The energy gap is 1.97 eV for Cu2WO4, 1.6 eV for Cu2MgSnS4, 1.1 eV for CuSbSe2 and 5.72 eV for DyOCl.